Bi2Te1.584S1.416 is a narrow-gap material with a gap of 0.2 eV.

Going from RuSbTe to Cd0.97Be0.03Te, the gap rises from 0.5 eV to 1.61 eV.

Potassium hexabromotellurate has a wider gap (2.17 eV) than ytterbium(II) telluride (YbTe) (1.8 eV).

Europium monotelluride (EuTe) ($E_g$ = 2.0 eV) is a semiconductor.

PtTe is a metal, with no gap.

The gap is 1.43 eV in rubidium hexaiodotellurate (Rb2TeI6), against 1.4 eV in zinc indium telluride.

How wide is the gap in CsZnGdTe3? It's around 2.12 eV.